Laboratory data

formula	longitudinal speed of sound (experimental) [km/s]
Al2SiO5 (Pnnm)	9.76
KCl (Fm-3m, 295 K)	3.926
Mg3Sb2 (P-3m1, polycrystal)	3.794
VPd3 (Fm-3m)	5.064
Eu2ZnSb2 (P63/mmc, polycrystal)	3.44
Ho (P63/mmc)	3.21
BaSi2 (Pnma)	4.1
Ca3Al2Si3O12 (Ia-3d, from the bulk and shear moduli)	9.33
Cr (Im-3m, at 293 K)	6.61
Re (P63/mmc, polycrystal)	5.3
HfCoSb (F-43m)	4.743
RbI (Fm-3m, 298 K)	2.245